Table 3. Band gap of some solids
Material	E_g (eV)
Au2Pb	0
AuZn	0